Table 5. Band-gap energy of some solids
Material	Eg (eV)
Li2HgGeSe4	2.27
Hf5Ge3	0
Mg2Ge0.2Si0.8	0.79
GePdYb	0